TlInS2
Forbidden gap: 2.2 eV

BaIrO3
Forbidden gap: 0.15 eV

CeIrAl4Si2
Forbidden gap: 0 eV

La2CoIrO6
Forbidden gap: 0.26 eV

Ca3Ir4Ge4
Forbidden gap: 0 eV

TaIrSn
Forbidden gap: 2.4 eV